BN (hexagonal) is characterized by a band gap of 5.96 eV.

LuRuB₂ is a metallic conductor, and has no band gap.

For La₃Sb₄Au₃, $E_g$ = 0.15 eV.

The band gap of CeAuSb₂ is 0 eV, as it is metallic.